Reported measurements

Ba5Nb4O15 (P-3m1, powder, 293 K): Fraction of the inner octahedral sites (2d, centre of the perovskite slab) occupied by Ta when one Nb in four is replaced (Ba5Nb3TaO15, grown at 1000 °C); a random distribution would give 0.25, so Ta prefers this site by measurement -> value 0.358 site fraction
Ba5Ta4O15 (P-3m1, powder, 293 K): Nb occupancy of the 2c octahedral site (next to the vacant layer) in Ba5Ta2Nb2O15, where 50% of Ta is replaced by Nb; a random distribution would give 0.50, so Nb prefers this site by measurement -> value 0.627 site fraction
As2Se3 (P21/c): Fraction of S on its preferred Se site (X1, in the helical chain, with the widest As-X-As angle) in As2.04Se2.25S0.71, against 0.21 on the other chain site and 0.11 on the site bridging the chains by measurement -> value 0.39 site fraction
Ge(BiTe2)2 (R-3m, powder, 295 K): Fraction of the central cation site (3a, all Ge in the ideally ordered crystal) occupied by Bi in as-grown GeBi2Te4, with the displaced Ge on the outer 6c cation sites (0.246 Ge); 0 would be full order and 2/3 a random arrangement by measurement -> value 0.491 site fraction
Cs3Bi2Br9 (P-3m1, powder): Fraction of the terminal halide sites (bonded to one Bi, on the slab faces) occupied by Cl in Cs3Bi2Br4.48Cl4.52; random mixing would give 0.50, so Cl prefers the bridging site by measurement -> value 0.36 site fraction